Te₂P₂O₉ is characterized by a band gap of 4.3 eV.

KP₁₅ has a 1.8 eV band gap.